V2O5 has a band gap of about 2.24 eV.

V11Ge8 is a metallic conductor, and has no band gap.

V3Ge is a metallic conductor, and has no band gap.

Take the band gap of Na3VS4 to be 2.1 eV.